Table 3. Band-gap energy of some solids
Material	$E_g$ (eV)
Nb3Cl8	1.12
Hg4BiSe2Cl5	2.53